What is the bandgap of Cd₅Te₄Se? It is around 1.43 eV.

How wide is the bandgap in Bi0.3Sb1.7Te3? It's about 0.2 eV.

Manganese(II) telluride (MnTe) has a wider bandgap (1.3 eV) than samarium(III) telluride (0.7 eV).

Dithallium tritelluride (Tl₂Te₃) has a bandgap of about 0.7 eV.

Zn₂Te₃O₈ is known to have a bandgap of 3.75 eV.